The accepted value for the band gap of MnCN2 is 3.4 eV.

It takes 1.55 eV to lift an electron across the band gap of CaMnO3.